compound & method & value [1e-3 A^2] \\
\hline
CoSi (P213): EXAFS Debye-Waller factor (mean-square spread of the distance, thermal plus static) of the first-shell Co-Si pair at room temperature with 2% of the Si in CoSi replaced by Ge; absolute value, +/-0.5, against 5.9 in pure CoSi & experiment & 6 \\